Band-gap energy
- RbPAuSe3: 1.95 eV
- tungsten diphosphide (WP2): 0 eV
- Cs4GeP4S12: 3.1 eV
- P (black): 0.3 eV